E_g(Tl₄PbI₆) = 2.35 eV. BiTeI exhibits a band gap of around 0.38 eV. What is the band gap of Y₂I₂C₂? It has none, as it is a metal. ZnI₂ is characterized by a band gap of 4.75 eV.